Table 6. Bandgap of some solids
Material	Eg (eV)
TlDyP₂Se₆	2.03
AuTl	0